| Compound | Band gap (eV) |
|---|---|
| CsZr0.5W1.5O6 | 3.5 |
| CsNdNb2O7 | 3.64 |